formula	unit cell (lab-measured)
Cu1.11Mn0.90As0.99 (P4/nmm, tetragonal)	a = 3.809 Å
EuMgPd (Pnma)	a = 7.538 Å, b = 4.403 Å, c = 8.663 Å, 23.96 Å³ per atom
CaFe(GeO3)2 (C2/c, powder, 295 K)	a = 10.178 Å, b = 9.055 Å, c = 5.432 Å
GaMo4Se4Te4 (F-43m)	a = 10.62 Å
CeCoIn5 (P4/mmm)	a = 4.62 Å, c = 7.56 Å
CaNdCrO4 (Cmce, 295 K)	a = 5.374 Å
NpN2 (Fm-3m, 298 K)	a = 5.324 Å, 12.57 Å³ per atom
Tl2Pd3Se2 (R-3m)	a = 5.774 Å, c = 14.781 Å